Band gap
- rubidium hexachlorotellurate(IV): 2.38 eV
- Cs2Cd3Te4: 2.45 eV
- rubidium hexaiodotellurate: 1.43 eV
- lead(II) telluride: 0.31 eV
- thallium indium ditelluride (TlInTe2): 0.86 eV
- silver(I) telluride: 0.06 eV